The valence and conduction bands of Al₂Se₃ are separated by 3.1 eV.

Be₃Al₂Si₆O₁₈ has a wider gap (8.9 eV) than AlP (2.45 eV).

ZrAl₂ is a metal, with no gap.